Pb0.97Ge0.03Se is characterized by a bandgap of about 0.25 eV. The accepted value for the bandgap of Cd2P2Se6 is 2.28 eV.